Values from experiment

- VTe2 (P-3m1, nanostructure): unit cell (measured) a = 3.64 Å
- Al0.39Ga0.61N (P63mc): unit cell (measured) a = 3.161 Å, c = 5.105 Å
- NaAuS2O8 (P21/c): unit cell (measured) 13.67 Å³ per atom
- C6H7NCl (P-1): unit cell (measured) 9.93 Å³ per atom
- YMn0.9Ti0.1O3 (P63cm, doped, hexagonal, 6 K): unit cell (measured) a = 6.141 Å, c = 11.37 Å
- NaGeAu3 (Pa-3): unit cell (measured) a = 9.021 Å, 18.35 Å³ per atom
- MoH10C4Cl4O2 (Cc, 100 K): unit cell (measured) 12.71 Å³ per atom
- CsH4C6NO3 (P21/c, 296 K): unit cell (measured) 12.73 Å³ per atom
- KLa(WO4)2 (I41/a, 300 K): unit cell (measured) a = 5.444 Å
- NdClO (P4/nmm): unit cell (measured) a = 4.018 Å, c = 6.782 Å, 18.25 Å³ per atom
- Sr0.75Ba0.25FeO2F (Pm-3m, cubic perovskite, random Sr/Ba and O/F, 300 K): unit cell (measured) a = 3.981 Å
- CaH2O2 (P-3m1, 83 K): unit cell (measured) a = 3.585 Å, c = 4.871 Å, 10.84 Å³ per atom
- MgPd1.25Sb (F-43m): unit cell (measured) a = 6.335 Å
- CaUO4 (R-3m, powder): unit cell (measured) a = 3.877 Å
- CsErZnSe3 (Cmcm, 153 K): unit cell (measured) a = 4.117 Å, b = 15.816 Å, c = 10.857 Å, 29.45 Å³ per atom
- Zn0.954Co0.046S (P63mc, nanostructure, 295 K): unit cell (measured) a = 3.825 Å
- PrInAg2 (Fm-3m): unit cell (measured) a = 7.075 Å
- Se (P21/c, 150 K): unit cell (measured) 29.25 Å³ per atom
- Mg0.5Zn0.5Ga2O4 (Fd-3m): unit cell (measured) a = 8.328 Å
- NaCu3F7 (C2/c): unit cell (measured) 12.06 Å³ per atom
- RbTmO2 (R-3m): unit cell (measured) a = 3.44 Å, c = 19.4 Å, 16.57 Å³ per atom
- C8H7NO6 (P21/m, 293 K): unit cell (measured) 9.98 Å³ per atom
- NdFeO3 (Pnma, powder, 295 K): unit cell (measured) a = 5.578 Å, b = 7.764 Å, c = 5.455 Å
- Nb2As0.4S0.6C (P63/mmc, 293 K): unit cell (measured) a = 3.314 Å, c = 11.691 Å
- NaSi (C2/c, powder): unit cell (measured) a = 12.173 Å, b = 6.568 Å, c = 11.144 Å
- C9H13ClN (P-1, 150 K): unit cell (measured) 9.48 Å³ per atom
- Ga2SnGeS6 (Fdd2, 298 K): unit cell (measured) a = 7.229 Å, b = 45.366 Å, c = 11.607 Å, 23.79 Å³ per atom
- In0.2Sn0.64Pd3.16 (I4/mmm): unit cell (measured) a = 4.07 Å, c = 7.526 Å
- BaSiPt (P213): unit cell (measured) a = 6.633 Å
- TlInSe2 (I4/mcm): unit cell (measured) a = 8.075 Å, c = 6.847 Å, 27.90 Å³ per atom
- YTiO3 (Pnma, 293 K): unit cell (measured) c = 5.316 Å
- RbAg2SbS4 (P3221): unit cell (measured) a = 6.63 Å, c = 16.7 Å